Take the forbidden gap of CsCdAuS₂ to be about 3.06 eV. Cs₂Cr₃As₃ is a metal, with no forbidden gap. TbCrO₃'s forbidden gap is 3.27 eV. E_g(GdCrO₃) = 3.21 eV. Sb1.97Cr0.03Te3 is a narrow-gap material with a forbidden gap of 0.17 eV. What is the forbidden gap of Bi₂FeCrO₆? It is 1.5 eV. ZnCr₂Se₄ has a forbidden gap of 1.28 eV. Take the forbidden gap of LaCrO₃ to be about 3.21 eV. The conduction band of CdCr₂S₄ lies 1.6 eV above its valence band. YCr₆Ge₆ is metallic, so its forbidden gap is 0 eV.